Q: What unit cell has been measured for RbMnSb (P4/nmm, powder, 9.9 K)?
A: c = 8.45 Å.

Q: What unit cell has been measured for BH2N (P43212)?
A: a = 5.463 Å, c = 16.315 Å, 10.14 Å³ per atom.

Task: give the experimental result for GdFe2 (Fd-3m, powder).
Answer: unit cell a = 7.393 Å

Task: give the experimental result for FePO4 (Cmcm, powder).
Answer: unit cell a = 5.231 Å, b = 7.774 Å, c = 6.333 Å

Q: What unit cell has been measured for VC (Fm-3m)?
A: a = 4.3 Å, 9.94 Å³ per atom.

Task: give the experimental result for FeSe0.5Te0.5 (P4/nmm, tetragonal PbO-type).
Answer: unit cell a = 3.793 Å, c = 5.955 Å

Q: What unit cell has been measured for Tl5Te3 (I-4)?
A: a = 8.92 Å, c = 12.63 Å, 31.40 Å³ per atom.

Task: give the experimental result for NaAuS2O8 (P21/c).
Answer: unit cell 13.67 Å³ per atom

Task: give the experimental result for C11H6S (P21, 293 K).
Answer: unit cell 10.66 Å³ per atom

Task: give the experimental result for In0.8Pd2.276Cu0.924 (I4/mmm).
Answer: unit cell a = 4.104 Å, c = 7.108 Å

Q: What unit cell has been measured for Cs2Sn0.25Ti0.75Br6 (Fm-3m, vacancy-ordered double perovskite, cubic)?
A: a = 10.72 Å.

Task: give the experimental result for CeMnSbO (P4/nmm, powder, 300 K).
Answer: unit cell a = 4.21 Å